Table 7. Forbidden gap of some solids
Material	$E_g$ (eV)
Li₂SnS₃	2.38
CdLa₂S₄	2.6
CdSnSBr₂	2.72
ScTlS₂	1.51
C₁₄H₈S₂	3.25
Ag₂S (monoclinic)	1.0
Cu₂PbSiS₄	1.69
holmium(III) sulfide	2.58
Sr₂ZnCu₂(SO)₂	2.7
SnS1.4Se0.6	1.65